The band gap of CsInSn2Se6 (1.78 eV) is narrower than that of BaSn2S5 (2.35 eV).

Cadmium tin phosphide ($E_g$ = 1.17 eV) is a semiconductor.

Cs2SnI3Br3 possesses a band gap of about 1.43 eV.

The band gap of Ni3Sn is 0 eV, as it is metallic.

How wide is the band gap in Cs2Sn2IBr5? It's approximately 1.71 eV.

What is the band gap of LaNiSn? It has none, as it is a metal.

Copper manganese tin selenide (Cu2MnSnSe4) is a semiconductor whose band gap is 0.88 eV.

Zinc tin trioxide has a band gap of 3.5 eV.

What is the band gap of BaHgSnS4? It is approximately 2.77 eV.